| Material | Band gap (eV) |
|---|---|
| Nb3O7F | 3.39 |
| Zn2In2O5 | 2.9 |
| Sn(IO3)4 | 3.96 |
| Bi2YO4Cl | 2.5 |